V2Zn3O8 has a 2.96 eV band gap. For V5Si3, the band gap is zero. The band gap of V3Pb is 0 eV, as it is metallic. The band gap of DyVO4 is approximately 3.72 eV.